YCrO4 (I41/amd, give or take 0.9, at room temperature, by high-pressure x-ray diffraction, on a powder) by measurement -> pressure derivative of the bulk modulus 4.7
CrOCl (Pmmn, by x-ray diffraction under pressure, on a single crystal) by measurement -> pressure derivative of the bulk modulus 9.5
PbGa2S4 (Fddd, by x-ray diffraction under pressure, on a powder) by measurement -> pressure derivative of the bulk modulus 4.4
TlInTe2 (I4/mcm, fitted with a bulk modulus of 19.4 GPa, at 300 K, by x-ray diffraction under pressure, on a thin pellet) by measurement -> pressure derivative of the bulk modulus 7.3
LaCrSb3 (Pbcm, at 300 K, by x-ray diffraction under pressure, on a powder) by measurement -> pressure derivative of the bulk modulus 3.85